According to lab measurements, Mg2BiPO6 (Pnma) has a unit cell of a = 11.89 Å, b = 5.27 Å, c = 7.81 Å, 12.2 Å³ per atom.
In the laboratory, ScAs (Fm-3m) shows a unit cell of a = 5.46 Å, 20.4 Å³ per atom.
In the laboratory, Cu2O (Pn-3m) shows a unit cell of a = 4.25 Å, 12.8 Å³ per atom.
According to lab measurements, CdHg2SO6 (P-1) has a unit cell of 14.6 Å³ per atom.
In the laboratory, Sr3Mn1.0Fe1.0O6.46 (I4/mmm) shows a unit cell of a = 3.84 Å, c = 20.13 Å.
In the laboratory, Ru0.954Co0.046Ge (P213, 293 K) shows a unit cell of a = 4.83 Å.
In the laboratory, LiH4SeNO4 (Pna21) shows a unit cell of a = 17.35 Å, b = 5.28 Å, c = 5.12 Å, 10.6 Å³ per atom.
According to lab measurements, SiAs2 (Pbam) has a unit cell of a = 10.37 Å, b = 14.53 Å, c = 3.64 Å.
According to lab measurements, C2SNOF (Pnma, 293 K) has a unit cell of a = 11.41 Å, b = 5.76 Å, c = 5.97 Å, 16.3 Å³ per atom.
In the laboratory, SmSnPd (Pnma) shows a unit cell of a = 7.33 Å, b = 4.64 Å, c = 7.95 Å, 22.5 Å³ per atom.
In the laboratory, Sn0.872In0.112Pd3.04 (Pm-3m) shows a unit cell of a = 3.98 Å.
In the laboratory, Ti3AlCN (P63/mmc, powder) shows a unit cell of a = 3.04 Å, c = 18.4 Å.